PrFeO3 is characterized by a gap of about 1.99 eV.

Pm is a metal, with no gap.